Band gap
- VNi2Al: 0 eV
- ScV0.6P0.4O4: 3.2 eV
- VI3: 0.7 eV
- Sr2CaWO6: 3.6 eV
- IrW3: 0 eV
- ZrW2O8: 4.0 eV